| Crystal | Eg (eV) |
|---|---|
| CsZnAgS2 | 2.12 |
| Ag2GeTe3 | 0.25 |
| silver bismuth ditelluride (AgBiTe2) | 0.3 |
| Ag2CdSiS4 | 2.56 |
| NdAl4Ge2Au | 0 |
| triiron aluminide | 0 |
| Al0.2Ga1.8O3 | 4.79 |
| YV2Al20 | 0 |
| FeGa2.724Al0.276 | 0.42 |
| yttrium aluminium garnet | 6.5 |